What is the forbidden gap of Zr2.86N3.52O0.48? It is approximately 1.75 eV.

Another example is LaNb3O9, with a forbidden gap of 3.22 eV.

Another example is Bi2YO4Cl, with a forbidden gap of 2.5 eV.

The forbidden gap of KGd(WO4)2 (4.3 eV) is narrower than that of RbH3(SeO3)2 (4.84 eV).

Take the forbidden gap of GaCuO2 (Pna21) to be about 1.47 eV.

Ag2BiO3 and SrCu2O2 have forbidden gaps of 1.25 and 3.3 eV, respectively.

Erbium manganite (ErMnO3) is known to have a forbidden gap of approximately 1.6 eV.

How wide is the forbidden gap in diboron trioxide (B2O3)? It's around 9.0 eV.